Values from experiment

formula & method & unit cell \\
\hline
Cs2MoC2S5O4 (Pna21) & experiment & a = 11.831 Å, b = 11.406 Å, c = 9.167 Å, 22.09 Å³ per atom \\
Mn5As4H22O26 (P-1) & experiment & 9.83 Å³ per atom \\
YAsO4 (I41/a) & experiment & a = 4.982 Å, c = 11.207 Å \\
Mn2FeSn (P63/mmc) & experiment & a = 5.569 Å, c = 4.451 Å \\
CaFe4O6 (Cmcm) & experiment & a = 3.05 Å, b = 9.986 Å, c = 15.321 Å, 10.61 Å³ per atom \\
LiI (Fm-3m, powder, cubic rock salt) & experiment & a = 6.025 Å \\
MnH9C3N2Cl3O2 (Pca21, 293 K) & experiment & a = 11.623 Å, b = 9.354 Å, c = 9.114 Å, 12.39 Å³ per atom \\
ZnNi3N (Pm-3m, powder) & experiment & a = 3.756 Å \\
KHCO3 (P21/c) & experiment & 12.78 Å³ per atom \\
TiH14C4N2OF5 (P21/c, 293 K) & experiment & 8.26 Å³ per atom \\
BH3O3 (P32, 297 K) & experiment & a = 7.045 Å, c = 9.561 Å, 9.79 Å³ per atom \\
SrLiB9O15 (R3c) & experiment & a = 10.613 Å, c = 17.555 Å, 10.98 Å³ per atom \\